Table 7. Band gap of some solids
Material	Eg (eV)
Pb19As26S58	1.59
Ba2FeSbS5	0.95
GdSF	2.53
GaS	2.5
NiPS3	1.6
Ba2As1.25Sb0.75S5	1.82